Table 5. Band gap of some solids
Material	$E_g$ (eV)
SnS0.1Se0.9	0.86
Tb₄Ti(SeO)₄	0.33
CuGaS1.5Se0.5	2.29
Eu₄O₄Se₃	1.26
Sn₃Se₅S	1.41
Fe₂SiSe₄	0.66